LaMg is a metal (Eg = 0 eV).

Take the band gap of Li0.02Mg0.99Zr0.99N2 to be 2.0 eV.

Al2Mg3 is metallic, so its band gap is 0 eV.

The conduction band of MgY2S4 lies approximately 2.38 eV above its valence band.

The band gap in MgNb2O6 amounts to 4.2 eV.

The band gap of MgPtSi is 0 eV, as it is metallic.

The band gap is 7.8 eV in MgO, against 4.09 eV in MgSn(OH)6.

CsMgCl3 is an insulator. Its band gap is about 8.5 eV.

The accepted value for the band gap of Eu(MgBi)2 is approximately 0.3 eV.